Measurements on Pb0.40Sn0.60Te (Fm-3m) yield a unit cell of a = 6.36 Å.
By experiment, one obtains for DyB2C2 (P4/mbm) a unit cell of a = 5.344 Å, c = 3.557 Å, 10.16 Å³ per atom.
By experiment, one obtains for NaTiFeO4 (Pnma) a unit cell of a = 9.171 Å, b = 2.963 Å, c = 10.737 Å.
Measurements on In2O3 (Ia-3, cubic bixbyite) yield a unit cell of a = 10.117 Å.
By experiment, one obtains for CsMnVF6 (Fd-3m) a unit cell of a = 10.589 Å.
By experiment, one obtains for CaB2Ir2 (Fddd) a unit cell of a = 5.877 Å, b = 9.257 Å, c = 10.727 Å, 14.59 Å³ per atom.
Measurements on GaP (F-43m, zinc blende) yield a unit cell of a = 5.45 Å.
Measurements on KPbO2 (P-1) yield a unit cell of 17.58 Å³ per atom.